NiCl₂ exhibits an energy gap of around 4.7 eV.

TmNiSb possesses an energy gap of 0.26 eV.

Take the energy gap of U₃Ni₃Sb₄ to be approximately 0.27 eV.

ScNiSb is characterized by an energy gap of 0.38 eV.

Ni(HO)₂ is a wide-gap material. Its energy gap is around 3.5 eV.

ThNi₂B₂C is metallic, so its energy gap is 0 eV.